formula	value (lab-measured) [at.% Pt]
MnPt (P4/mmm): Pt content above which the antiferromagnetically ordered Mn moments of CuAu-type PtMn turn from parallel to c (at this content and below) to perpendicular to c (with excess Pt)	50